formula	value (measured) [1e-2 at.% Al]
Si (Fd-3m, 1450 K): Maximum equilibrium solid solubility of Al in crystalline silicon in contact with Al-Si melt, reached at 1177 C (retrograde solubility); a concentration limit, not an energy	4.3